cuprous aluminum chloride (CuAlCl4)
Band gap: 4.39 eV

cobalt(II) chloride
Band gap: 3.35 eV

Ba4Ge3S9Cl2
Band gap: 2.91 eV

Cs3Sb1.7Bi0.3Cl9
Band gap: 2.85 eV

Bi2YO4Cl
Band gap: 2.5 eV

La5As2S9Cl3
Band gap: 2.87 eV

CsPbBr2.4Cl0.6
Band gap: 2.41 eV

Cs2Tl2Cl6
Band gap: 2.5 eV

Cs2SnCl5.77Br0.23
Band gap: 4.63 eV

lanthanum(III) chloride
Band gap: 7.0 eV